| Crystal | Band gap (eV) |
|---|---|
| ZrCo2Zn20 | 0 |
| BaSrZnWO6 | 3.5 |
| Zn0.76Ga0.24N0.24O0.76 | 2.83 |
| Zn3P2 | 1.5 |
| Cs2ZnGe3S8 | 3.32 |
| YZnAsO | 1.9 |
| Zn2SiO4 | 5.4 |
| Zn0.88Mn0.12Te | 2.32 |
| Cu2ZnSnSe4 | 1.0 |
| Zn0.9Mn0.1Ga2Se4 | 2.34 |